Ba2YInSe5 is a semiconductor. Its bandgap is about 2.31 eV.

CFe2Si2Y2 has no bandgap: it is a metal.